Table 4. Energy gap of some solids
Material	$E_g$ (eV)
CsMoO3(IO3)	3.1
YTaO4	5.1
Na2MoO4	4.57
AgSbO3 (ilmenite)	2.4
Rb2HC3N3O3	4.96
CaBi4Ti4O15	3.36
CoGa2O4	3.55
Li2O2	3.0
BiGaTeO6	3.49
LiVCuO4	2.15